Reported measurements

composition & method & value [GPa] \\
\hline
InHO2 (Pmn21, powder, 1300 K): Pressure at which distorted-rutile InOOH (Pmn21) was seen to convert to the denser pyrite-type phase (cubic; Pa-3 framework, P213 with ordered H) after laser heating at 1300 K. The pyrite type is the stable form above this pressure, to at least 30 GPa. An observed formation pressure, not a reversed equilibrium boundary & experiment & 14 \\
YS (Fm-3m, powder): Resistance of the rock-salt cell volume to hydrostatic compression, as the zero-pressure bulk modulus B0 = -V dP/dV (positive: the volume shrinks as pressure rises), from a Birch-Murnaghan fit to volumes measured from 0 to 23 GPa with B0' fixed at 4; uncertainty 5 GPa; no phase transition seen in that range & experiment & 93 \\
CsF (Fm-3m, powder, 295 K): Approximate pressure of the rock-salt (B1) to CsCl-type (B2) transition of CsF on compression at room temperature, with no pressure medium (the diffraction patterns place it between 2 and 10 GPa) & experiment & 5 \\
LaS (Fm-3m, powder, NaCl type (B1) to CsCl type (B2)): B1 to B2 transition, lower end of the 27-28 GPa range & experiment & 27 \\
P3N5 (Imm2, powder, 295 K): Pressure at which the Raman frequency of the B2 mode nu9 of gamma-P3N5 (polyhedral rotation in the ac plane) peaks at room temperature: it rises with pressure below this and softens above it, up to 45.5 GPa & experiment & 16.7 \\
Ar (Fm-3m, 81.3 K): Adiabatic elastic constant c33 of argon in the hcp structure (instead of fcc), stabilised by 6.5% O2, at 81.3 K & experiment & 3.24 \\
CuIr2S4 (Fd-3m, powder, orthorhombic Phase IV, 300 K): Phase III (triclinic) to Phase IV (orthorhombic) & experiment & 17.5 \\
ScSb (Fm-3m, powder, 295 K): Pressure at which the first-order transition from the NaCl-type (B1) to the CsCl-type (B2) structure begins on compression at room temperature (approximate) & experiment & 28 \\
LaSi2Ru3 (P6/mmm, powder): Approximate pressure above which new diffraction peaks gradually appear on compression at room temperature, marking a possible second-order transition from the hexagonal structure to one of lower symmetry (perhaps orthorhombic Pmmm) & experiment & 23.5 \\
Ti3SiC2 (P63/mmc): Bulk modulus, -V dP/dV, from X-ray diffraction under static compression up to 61 GPa (positive: the cell volume shrinks with pressure; c shortens faster than a, and no phase transition occurs) & experiment & 206 \\
Al (Fm-3m, polycrystal, 295 K): Pressure at which hcp diffraction peaks appear on static compression of fcc Al at room temperature (onset of the fcc to hcp transition, ±5 GPa) & experiment & 220 \\
BaFI (P4/nmm, powder, 295 K): Linear modulus along the a axis under hydrostatic pressure (not uniaxial stress), -dP/dln(a) at zero pressure, from a Murnaghan fit up to 34 GPa at room temperature; positive means a shrinks under compression (uncertainty 20 GPa) & experiment & 150 \\
YLiF4 (I41/a, powder, scheelite): scheelite to M-fergusonite (C2/c) & experiment & 11 \\
HfV2O7 (Pa-3, powder): Applied pressure (compression, not biaxial strain) at which the ambient cubic phase undergoes its first structural phase transition & experiment & 3.7 \\
TiC (Fm-3m): Pressure up to which laser-annealed TiC stays cubic (rock salt), with no rhombohedral splitting of its diffraction lines; the highest pressure studied, so a lower bound on any transition & experiment & 25 \\
SrIr2 (Fd-3m, powder): Volume response of cubic SrIr2 to applied pressure (not uniaxial [111] stress), as the experimental zero-pressure bulk modulus K0 = -V dP/dV; positive means the cell shrinks under compression & experiment & 148.7 \\
NbOI2 (C2, ferroelectric (C2) to paraelectric (C2/m)): FE to PE, onset of mixed-phase region on compression & experiment & 2 \\
Ag2Te (P21/c, powder, monoclinic P21/c to orthorhombic Cmca, 300 K): onset of P21/c to Cmca on compression & experiment & 2.2 \\
LiTaO3 (R3c, powder): Approximate pressure at which LiTaO3 loses its ferroelectricity on compression, attributed to the structural transition from R3c to Pnma & experiment & 37 \\
BiTeI (P3m1, trigonal layered ambient-pressure phase to high-pressure phase): structural transition from P3m1 to a high-pressure phase of undetermined structure & experiment & 9 \\
CuSbS2 (Pnma, powder): Approximate pressure at which orthorhombic Pnma CuSbS2 begins, on compression, a reversible transformation to a structure assigned as triclinic P1 (complete at 13 GPa) & experiment & 8 \\
InP (F-43m, zinc blende (B3) to rock salt (B1)): B3 to B1 transition, undoped & experiment & 10.8 \\
CaTe (Fm-3m, powder): Pressure above which CaTe, compressed from the rocksalt (B1, Fm-3m) phase, takes the CsCl-type (B2, Pm-3m) structure; reversible with small hysteresis, and preceded from 25 GPa by an intermediate state that is possibly a mixture of NaCl and MnP types & experiment & 33 \\
CaH2 (Pnma, 295 K): Pressure at which the transformation of CaH2 from Pnma (cotunnite) to hexagonal P63/mmc is complete on compression at room temperature & experiment & 20 \\